Some typical values of the energy gap are 0 eV for SnCu₅ and 1.53 eV for SnS0.83Se1.17.